Some typical values of the band gap are 3.46 eV for ScV0.5P0.5O4, 0 eV for B4Ru4Sc, 3.5 eV for copper scandium oxide, 3.2 eV for ScNb(PbO3)2, 0 eV for Sc3CoC4 and 4.18 eV for ScV0.2P0.8O4.